The band gap is 0.28 eV for MnP4 (C2/c), 0 eV for SrSnP, 5.18 eV for NaMnPO4, 0 eV for Mo4P3, 2.1 eV for GaAs0.4P0.6, 1.5 eV for Zn3P2, 2.25 eV for Al0.25Ga0.25In0.5P, 1.27 eV for Na3In2P3, 2.02 eV for CdP2 and 0.3 eV for P (black).